Table 9. Gap of some solids
Material	Eg (eV)
RhY3	0
LaRh3	0
rhodium diselenide	0.6
Ce2Rh3Si5	0